Bi1.5Sb0.5YO4Cl is characterized by a band gap of approximately 2.1 eV. Ir₃Si₅Y₂ has no band gap: it is a metal. RhY₃ is a metallic conductor, and has no band gap. Eg(YVO₃) = 1.7 eV.